Consider NaYbSe2, which has a band gap of around 1.9 eV. IrSe2 has a band gap of about 1.0 eV. TlNi2Se2 is a metallic conductor, and has no band gap. Take the band gap of RuSe2 to be approximately 0.9 eV. Nb3Se4 is a metal, with no band gap. Pb0.83Sn0.17Se possesses a band gap of around 0.11 eV.